Mo2N is a metal ($E_g$ = 0 eV).

What is the band gap of Bi2Mo3O12? It is around 2.88 eV.

CdMo6S8 is a metal ($E_g$ = 0 eV).

Consider La2Mo3O12, which has a band gap of about 3.6 eV.

With a band gap of about 1.7 eV, Ni2Mo3O8 is a semiconductor.

MoNiP is a metal ($E_g$ = 0 eV).

For ZnMoO4, $E_g$ = 3.22 eV.

HoMo6S8 has a band gap of 0 eV. It is a metal.

For MoB, the band gap is zero.

Ga2Mo2C has no band gap: it is a metal.